Laboratory data

CeScO3 (Pnma, powder, orthorhombic perovskite, 300 K) was studied experimentally, and its bulk modulus equals 177 GPa.
La5Ti5O17.05 (P21/c, 295 K) was studied experimentally, and its bulk modulus equals 142.2 GPa.
As measured, EuRhGe3 (I4mm, powder) is found to have a bulk modulus of 73 GPa.
Pd (Fm-3m, powder) was studied experimentally, and its bulk modulus equals 190 GPa.
As measured, Al2CdS4 (I-4, powder) is found to have a bulk modulus of 44.6 GPa.
MgSe (Fm-3m, powder) was studied experimentally, and its bulk modulus equals 62.8 GPa.
Li2O2 (P63/mmc, powder) was studied experimentally, and its bulk modulus equals 94.77 GPa.
As measured, Eu2O3 (Ia-3, powder) is found to have a bulk modulus of 140 GPa.
C (Fd-3m, diamond) was studied experimentally, and its bulk modulus equals 443 GPa.
Ca2Sb2O7 (Imma, 295 K) was studied experimentally, and its bulk modulus equals 154.6 GPa.
As measured, Am (P63/mmc) is found to have a bulk modulus of 30 GPa.
As measured, PdCoO2 (R-3m, 3-layer polytype, powder) is found to have a bulk modulus of 224 GPa.
LiYF4 (I41/a) was studied experimentally, and its bulk modulus equals 81 GPa.
CO2 (Pa-3) was studied experimentally, and its bulk modulus equals 8 GPa.
Zr0.88Ce0.12O2 (P42/nmc) was studied experimentally, and its bulk modulus equals 151 GPa.
As measured, BaF2 (Fm-3m, fluorite) is found to have a bulk modulus of 56.9 GPa.
As measured, WC (P-6m2, polycrystal) is found to have a bulk modulus of 383.8 GPa.
As measured, CN (Pnnm) is found to have a bulk modulus of 365 GPa.
PbCl2 (Pnma, powder) was studied experimentally, and its bulk modulus equals 34 GPa.
Gd2O3 (C2/m, powder) was studied experimentally, and its bulk modulus equals 147 GPa.
As measured, LaFeAsO (P4/nmm, powder) is found to have a bulk modulus of 100 GPa.
Mn(OH)2 (P-3m1, powder, CdI2-type layered hydroxide) was studied experimentally, and its bulk modulus equals 37 GPa.
As measured, ZrN (Fm-3m) is found to have a bulk modulus of 216 GPa.
As measured, SrO (Fm-3m) is found to have a bulk modulus of 91.2 GPa.